ThNi2Al3 is metallic, so its bandgap is 0 eV. Consider CuTlTe2, which has a bandgap of about 0.9 eV. With a bandgap of 0.18 eV, Bi0.6Sb1.4Te3 is a narrow-gap material. BaTeO3 (P21/m) has a bandgap of around 3.7 eV.